Energy gap
- PbTe0.65Se0.35: 0.3 eV
- ScNb(PbO₃)₂: 3.2 eV
- PbTe: 0.31 eV
- KPb₂Br₅: 4.12 eV
- PbTa₂V₂O₁₁: 2.24 eV
- CsPb2Cl0.93Br4.07: 3.88 eV
- PbGd₂Te₄: 0.46 eV
- Pb0.67La0.22TiO3: 3.26 eV
- Pb₂MoO₅: 4.25 eV
- Ca₂PbO₄: 2.94 eV